Researchers measured FeH24C4S2N2O14 (P21/c, 273 K) and found that its unit cell is 8.67 Å³ per atom.